Measured properties

ZnH9C4NO6 (Pnma, 296 K) | experimental | unit cell a = 8.413 Å, b = 11.727 Å, c = 8.108 Å, 9.52 Å³ per atom
AgCrS2 (Cm, powder, monoclinic, 10 K) | experimental | unit cell a = 13.786 Å, b = 3.504 Å, c = 7.113 Å